Band gap
- KBiP2S6: 2.3 eV
- CaAl2S4: 4.63 eV